Cs2Cd3Te4
Band-gap energy: 2.45 eV

CsCu5S3
Band-gap energy: 1.41 eV